Ba3In2Cu2S2O5 has a 1.77 eV gap.

Indium is a metal (Eg = 0 eV).

The gap of In0.75Tl0.25 is 0 eV, as it is metallic.

For CuIn5Te8, Eg = 0.94 eV.

CdGaInS4 exhibits a gap of approximately 2.58 eV.

InSn is a metal (Eg = 0 eV).

The gap in neodymium indium oxide amounts to 4.13 eV.

Ga0.6In1.4Se3 exhibits a gap of 2.09 eV.

What is the gap of Ga1.04In0.96P2? It is 1.9 eV.

InMg3 is a metal, with no gap.